Sr₂SnS₅
Band gap: 2.38 eV

Cu2Sn0.5Si0.5S3
Band gap: 1.4 eV

KBa₂SnS₄Cl
Band gap: 2.3 eV

CdSnP₂
Band gap: 1.17 eV

MgSn(OH)₆
Band gap: 4.09 eV

Tl₂Sn₂S₅
Band gap: 1.17 eV